Some typical values of the band gap are 1.6 eV for PdS and 1.82 eV for K₂PdBr₄.